Reported measurements

Task: give the experimental result for CsLiZnS2 (I4/mmm).
Answer: unit cell a = 4.078 Å, c = 13.939 Å